Experimental results

| compound | refractive index, measured |
|---|---|
| Rb2Mn2S3O12 (P213, powder, at 589 nm) | 1.59 |
| Si (Fd-3m, at 10500 nm, 299 K) | 3.4178 |
| BaFCl (P4/nmm, powder, at 589 nm, in the basal plane) | 1.66 |
| NaTi2BiO6 (R3c) | 2.321 |
| Si2N2O (Cmc21, at 589 nm, middle principal value) | 1.855 |
| AlPO4 (P3221, at 589 nm, along c) | 1.532 |
| Ca0.31Sr0.38Ba0.31F2 (Fm-3m, at 1539 nm) | 1.4448 |
| Fe2O3 (R-3c, at 656 nm, hematite (alpha), along c) | 2.797 |